{"formula": "Zn4B6O13 (I-43m, 200 K)", "source": "experimental", "unit cell": "a = 7.47 Å, 9.1 Å³ per atom"}